Pd0.5Co0.5
Gap: 0 eV

LuPd₃
Gap: 0 eV